Table 8. Band gap of some solids
Material	E_g (eV)
Sb0.4Bi0.6SeI	1.34
AsI₃	2.08
CuInS0.8Se1.2	1.09
In₂Se₃ (R3m)	1.35
Bi₂InTaO₇	2.81
BaIn₂O₄	2.8